Eg(AgHgPS4) = 2.63 eV.

The band gap of YbAgCu4 is 0 eV, as it is metallic.

For AgMg3, the band gap is zero.

For Ag2PbSiS4, the band gap is approximately 1.87 eV.

AgIn(WO4)2 is known to have a band gap of approximately 3.12 eV.

AgCl is characterized by a band gap of 3.2 eV.